| Crystal | Eg (eV) |
|---|---|
| AgIn(WO4)2 | 3.12 |
| xenon (Xe) | 9.3 |
| Y4O4Se2.83 | 1.28 |
| YGa5Co | 0 |